Band-gap energy
- GeSnS3: 2.23 eV
- Ge0.825Sn0.175: 0.38 eV
- Ba3Ir4Ge16: 0 eV
- YbCu2Ge2: 0 eV